The conduction band of Pb₁₄As₆S₂₃ lies 1.38 eV above its valence band. E_g(Mn₂As₄H₃₂S₁₆N₈) = 2.31 eV. What is the band gap of SrCu₂As₂? It has none, as it is a metal. Another example is As₂S₃, with a band gap of approximately 2.5 eV. As₂O₃ is a wide-gap material whose band gap is around 4.0 eV. For BaCsFe₄As₄, the band gap is zero. The accepted value for the band gap of AgAsSe₂ is approximately 0.9 eV. CrAsRh is metallic, so its band gap is 0 eV. AgCdAsS₃ is characterized by a band gap of 2.2 eV. As0.7P0.3 is a narrow-gap material. Its band gap is approximately 0.28 eV.